Values from experiment

formula & method & value [K] \\
\hline
RbMnBr3 (P63/mmc, powder): Néel temperature, below which the Mn spins order antiferromagnetically: they alternate in sign from one Mn plane to the next along c and lie in the basal plane, where they form a spiral with a turn angle of about 130 degrees & experiment & 8.8 \\